Values from experiment

## SmTlW2O8 (C2/c)
Experimental results
unit cell: 13.82 Å³ per atom

## Cs2Sn0.99In0.01I5.99 (Fm-3m)
Experimental results
unit cell: a = 11.639 Å

## InCl (P213)
Experimental results
unit cell: a = 12.368 Å, 29.56 Å³ per atom

## Hf2InC (P63/mmc, powder)
Experimental results
unit cell: a = 3.308 Å

## Na6ZnSn2 (C2/m, 293 K)
Experimental results
unit cell: a = 10.077 Å, b = 5.473 Å, c = 9.316 Å

## Na3BiO4 (P2/c)
Experimental results
unit cell: 13.08 Å³ per atom

## Ga2CuSe3O10 (Pmna, 173 K)
Experimental results
unit cell: a = 6.495 Å, b = 9.598 Å, c = 13.443 Å, 13.09 Å³ per atom

## Ca2AlNbO6 (P21/c, powder, 295 K)
Experimental results
unit cell: a = 5.377 Å, b = 5.416 Å

## FeSi2 (P4/mmm)
Experimental results
unit cell: a = 2.696 Å, c = 5.147 Å, 12.47 Å³ per atom

## Na2Mn3O7 (P-1, powder, 295 K)
Experimental results
unit cell: a = 6.656 Å, b = 6.835 Å, c = 7.522 Å

## KZnInP2 (P-3m1)
Experimental results
unit cell: a = 4.137 Å, c = 8.08 Å

## ErCo2B2C (I4/mmm, 295 K)
Experimental results
unit cell: a = 3.484 Å

## As2O3 (P21/c, 298 K)
Experimental results
unit cell: 16.34 Å³ per atom

## Mo5Si0.89B2.11 (I4/mcm, 295 K)
Experimental results
unit cell: a = 6.027 Å, c = 11.067 Å

## LaPd2Al2 (P4/nmm, powder, tetragonal CaBe2Ge2 type)
Experimental results
unit cell: a = 4.439 Å, c = 9.915 Å

## Nb0.981B2 (P6/mmm, 295 K)
Experimental results
unit cell: a = 3.11 Å, c = 3.264 Å

## InP (F-43m)
Experimental results
unit cell: a = 5.85 Å, 25.03 Å³ per atom

## Cs2Pu(Cl2O)2 (C2/m, 141 K)
Experimental results
unit cell: a = 11.949 Å, b = 7.729 Å, c = 5.785 Å

## Co0.3Ni0.4Rh0.3Zr2 (I4/mcm)
Experimental results
unit cell: a = 6.458 Å, c = 5.414 Å

## LaFeO3 (Pnma, powder, orthorhombic perovskite, Pnma setting)
Experimental results
unit cell: a = 5.563 Å, b = 7.843 Å, c = 5.552 Å

## SrPd2As2 (I4/mmm, powder, ThCr2Si2-type, collapsed tetragonal)
Experimental results
unit cell: a = 4.376 Å, c = 10.167 Å

## KAgO (I-4m2)
Experimental results
unit cell: a = 9.912 Å, c = 5.456 Å, 22.34 Å³ per atom

## Si3P4 (P-43m, nanostructure)
Experimental results
unit cell: a = 5.04 Å

## SrSiPd (P213)
Experimental results
unit cell: a = 6.5 Å